Cd(SbO3)2 has a band gap of 3.48 eV.

For Bi6Fe2Ti3O18, the band gap is around 2.5 eV.

In(OH)3 has a 5.15 eV band gap.

In2O3 is characterized by a band gap of around 2.8 eV.